NiO (Fm-3m, 298 K) was studied experimentally, and its elastic constant C44 equals 105 GPa.
As measured, Si3N4 (P63/m) is found to have an elastic constant C44 of 108 GPa.
HgBr (I4/mmm) was studied experimentally, and its elastic constant C44 equals 7.5 GPa.
MgCO3 (R-3c) was studied experimentally, and its elastic constant C44 equals 59.7 GPa.
NaF (Fm-3m, 4.2 K) was studied experimentally, and its elastic constant C44 equals 28.99 GPa.
Mn2Fe3 (Fm-3m, 293 K) was studied experimentally, and its elastic constant C44 equals 142 GPa.
BeAl2O4 (Pnma) was studied experimentally, and its elastic constant C44 equals 145.8 GPa.
Mg (P63/mmc, 300 K) was studied experimentally, and its elastic constant C44 equals 16.32 GPa.
As measured, Al0.6Sc0.4N (P63mc, film, wurtzite) is found to have an elastic constant C44 of 100 GPa.
CdSe (P63mc) was studied experimentally, and its elastic constant C44 equals 13 GPa.
As measured, MoSe2 (P63/mmc) is found to have an elastic constant C44 of 17.75 GPa.
ZnAu (Pm-3m) was studied experimentally, and its elastic constant C44 equals 54.52 GPa.
Ti (P63/mmc, 300 K) was studied experimentally, and its elastic constant C44 equals 46.7 GPa.
Mn0.98Mg0.01Ca0.01CO3 (R-3c) was studied experimentally, and its elastic constant C44 equals 44.5 GPa.
As measured, SiC (F-43m, zinc blende (3C, beta)) is found to have an elastic constant C44 of 256 GPa.
As measured, YVO4 (I41/amd) is found to have an elastic constant C44 of 48.3 GPa.
As measured, CdF2 (Fm-3m) is found to have an elastic constant C44 of 21.8 GPa.
As measured, UPt3 (P63/mmc) is found to have an elastic constant C44 of 37.94 GPa.
As measured, Ta (Im-3m, 300 K) is found to have an elastic constant C44 of 81.82 GPa.
RbCl (Fm-3m) was studied experimentally, and its elastic constant C44 equals 4.68 GPa.
As measured, GaSb (F-43m, 300 K) is found to have an elastic constant C44 of 43.2 GPa.
As measured, Ca3Al2(SiO4)3 (Ia-3d, 295 K) is found to have an elastic constant C44 of 105 GPa.
As measured, Al2FeO4 (Fd-3m) is found to have an elastic constant C44 of 133.5 GPa.
Te (P3121) was studied experimentally, and its elastic constant C44 equals 30.94 GPa.